Task: give the experimental result for Ag3SI (Pm-3m).
Answer: order-disorder temperature 508 K

Task: give the experimental result for FePd (P4/mmm, roughly, by neutron diffraction, on a single crystal).
Answer: order-disorder temperature 950 K